Measured properties

| formula | unit cell, measured |
|---|---|
| Bi2GdO4Cl (P4/mmm, powder) | a = 3.876 Å, c = 8.922 Å |
| Li2UMo2O10 (P-1) | 15.17 Å³ per atom |
| H8PbC6I4N4 (C2/c, 223 K) | 17.26 Å³ per atom |
| InMnO3 (P-3c1, powder, hexagonal manganite, centrosymmetric P-3c, 293 K) | a = 5.885 Å, c = 11.485 Å |
| Mg2BBrN2 (C2/c, powder) | a = 9.151 Å, b = 6.621 Å, c = 6.476 Å |
| H4C6NClO2 (P-1, 90 K) | 11.01 Å³ per atom |
| SnO2 (Pbcn, powder) | a = 4.714 Å, b = 5.727 Å, c = 5.214 Å |
| CaInAu (Pnma) | a = 7.382 Å, b = 4.594 Å, c = 8.394 Å, 23.72 Å³ per atom |
| Rb2U2WO10 (P21/c) | 17.90 Å³ per atom |
| Pr2PdGe6 (C2/m) | a = 8.157 Å, b = 8.328 Å, c = 11.195 Å |
| Lu2CdSe4 (Fd-3m) | a = 11.515 Å |
| CaH8C2S2N2O4 (P3221, 293 K) | a = 7.927 Å, c = 12.766 Å, 12.19 Å³ per atom |